Reported measurements

YCo5 (P6/mmm): Ferromagnetic Curie temperature with 10% of the Co replaced by Fe (YCo4.5Fe0.5), up from 930 K in undoped YCo5 | lab-measured | value 980 K
EuO (Fm-3m, film, 1 nm): Ferromagnetic Curie temperature of a 1 nm thick EuO film, lowered from the bulk's 69 K | lab-measured | value 32 K
LaMnO3 (R-3c, powder): Curie temperature (±10 K) below which the Mn spins order ferromagnetically (parallel) in fully oxidised rhombohedral La0.96MnO3.05, mean Mn valence about 3.2 | lab-measured | value 213 K
Sr2Fe2O5 (Ima2, powder): Néel temperature of brownmillerite Sr2Fe2O5: antiferromagnetic order of the Fe spins below it, paramagnetic above | lab-measured | value 692 K
Zr2Co (I4/mcm, polycrystal): Bulk superconducting transition temperature of Zr2Co with 31.2% of the Co replaced by Ni (5.9 K without Ni) | lab-measured | value 5.1 K
Mn(NbS2)4 (P63/mmc): Magnetic ordering temperature (approximate) under 13.5 GPa of quasi-hydrostatic compression, not uniaxial; an abrupt rise from about 75 K at 10 GPa (ferromagnetic, 104 K, at ambient pressure). Kind of order undetermined, with ferromagnetism suppressed according to the Hall effect; Raman spectra show no structural transition | lab-measured | value 135 K
Pr(MnSi)2 (I4/mmm): Approximate re-entrant ferromagnetic ordering temperature (ferromagnetism reappears on cooling) of PrMn2Ge0.8Si1.2, which is PrMn2Si2 with 40% of the Si replaced by Ge (x = 0.4) | lab-measured | value 54 K
VO2 (P42/mnm, film, 1.5 nm, (001) face): Temperature of the broad metal-insulator transition (rutile above, V-V dimerised insulator below) of a 1.5 nm thick VO2(001) film strained to TiO2(001), against 293 K at 7-10 nm; thinner films show no transition in resistivity | lab-measured | value 303 K
Ni2GeO4 (Fd-3m, powder): Curie-Weiss temperature of the paramagnetic susceptibility between 300 and 800 K (negative means that the net exchange between Ni spins is antiferromagnetic) | lab-measured | value -15 K
GaSb (F-43m, film, 10 nm): Ferromagnetic Curie temperature of GaSb with a nominal 1.6% of the Ga replaced by Mn (as-grown 10 nm film) | lab-measured | value 11 K
TaSe2 (P-3m1, film, 150 nm): Commensurate-to-incommensurate charge-density-wave transition temperature of a 150 nm (bulk-like) 1T-TaSe2 flake, upper end of the measured 468-473 K interval; it falls as the flake is thinned | lab-measured | value 473 K
MnNi3 (Pm-3m): Ferromagnetic Curie temperature of MnNi3 with 50% of the Mn replaced by Al | lab-measured | value 432 K